Band gap
- calcium thiogallate: 4.2 eV
- Ge2SeS: 1.28 eV
- BiCuSO: 1.07 eV
- Li2ZnSiS4: 3.9 eV